TiOBr
Bandgap: 1.65 eV

AgIO₄
Bandgap: 1.69 eV

ZnSnO₃
Bandgap: 3.5 eV

CaFeSeO (Pnma)
Bandgap: 1.83 eV

Ba2MnO2Ag1.86Se2
Bandgap: 1.18 eV

PbO (tetragonal)
Bandgap: 1.9 eV